Table 7. Band-gap energy of some solids
Material	E_g (eV)
caesium iodide (CsI)	6.2
iron iodate (Fe(IO3)3)	2.1
Mo6I2S6	0
Zn2In2O5	2.9
Tl0.9In0.9Sn0.1Se2	1.66
tetraindium tritelluride	0.48